Measured properties

Q: What band gap has been measured for HfO2 (P21/c)?
A: 5.9 eV.

Q: What band gap has been measured for WO3 (P21/c, nanostructure, UV-vis diffuse reflectance)?
A: 2.58 eV.

Q: What band gap has been measured for CeVO4 (I41/amd, powder, diffuse reflectance)?
A: 1.8 eV.

Task: give the experimental result for GaAs0.955N0.045 (F-43m, Fourier transform absorption spectroscopy, 300 K).
Answer: band gap 0.96 eV

Q: What band gap has been measured for BaZrO3 (Pm-3m, powder, diffuse reflectance)?
A: 4.93 eV.

Task: give the experimental result for Bi4MoWO12 (Pca21, diffuse reflectance).
Answer: band gap 2.59 eV

Q: What band gap has been measured for ZnO (P63mc, film, wurtzite, optical absorption, 300 K)?
A: 3.34 eV.

Q: What band gap has been measured for PbSe (Fm-3m, rocksalt, optical absorption, 82 K)?
A: 0.18 eV.

Task: give the experimental result for Sn0.87Ge0.13Se (Pnma, nanostructure, diffuse reflectance).
Answer: band gap 0.92 eV

Task: give the experimental result for BiOBr (P4/nmm, nanostructure, layered BiOBr, UV-vis absorption spectrometry).
Answer: band gap 2.76 eV

Q: What band gap has been measured for Li2In2SiS6 (Cc, powder)?
A: 3.61 eV.

Q: What band gap has been measured for LiNb0.94Ta0.06O3 (R3c, ferroelectric solid solution, UV-vis absorption)?
A: 3.87 eV.